Gap
- WO₂Cl₂: 2.8 eV
- YFeO₃: 2.6 eV